Zn3Pb3TeP2O14 (Eg = 4.9 eV) is a wide-gap material.

For SrZn2P2, the band gap is about 1.7 eV.